| Material | Energy gap (eV) |
|---|---|
| CuBaSiTe3 | 1.65 |
| Cu2GeS1.8Se1.2 | 1.43 |